Ga0.75In0.25Sb
Band-gap energy: 0.5 eV

yttrium gallium garnet
Band-gap energy: 6.6 eV

Ga2Se0.3Te2.7
Band-gap energy: 1.15 eV

Gd₄GaSbS₉
Band-gap energy: 2.41 eV

In0.93Ga0.07As
Band-gap energy: 0.48 eV

Ga0.2In0.8P
Band-gap energy: 1.54 eV